- AlSb (F-43m, (110) face): electron affinity (measured) 3.6 eV
- CuInSe2 (I-42d, chalcopyrite): electron affinity (measured) 4.3 eV
- InSe (R3m, few layer, layered): electron affinity (measured) 4.5 eV
- CaSe (Fm-3m): electron affinity (measured) 2.3 eV
- GaN (P63mc, film, (0001) face): electron affinity (measured) 3.1 eV
- InP (F-43m, (110) face): electron affinity (measured) 4.5 eV